Some typical values of the band gap are 1.35 eV for copper selenophosphate (Cu3PSe4), 1.9 eV for GaInP2, 0.7 eV for In3As1.989P1.011, 0.38 eV for ruthenium tetraphosphide, 6.8 eV for NH4H2PO4, 2.3 eV for Rb6(PS5)(P2S10), 0 eV for BaOs4P12, 0.68 eV for EuMn2P2, 2.44 eV for CsCuPSe3 and 1.2 eV for nickel phosphorus triselenide (NiPSe3).